CsCdBr3 is a wide-gap material whose energy gap is 4.1 eV. For CsSn2Br5, the energy gap is approximately 3.3 eV. CsCuBr3 and Cs2LiVO4 have energy gaps of 1.8 and 3.7 eV, respectively.